The energy gap of Nb3Si is 0 eV, as it is metallic. Nb3In has an energy gap of 0 eV. It is a metal. Pb3Nb4O13 and dysprosium orthoniobate have energy gaps of 2.95 and 4.93 eV, respectively.